Band gap
- WB: 0 eV
- W₂C: 0 eV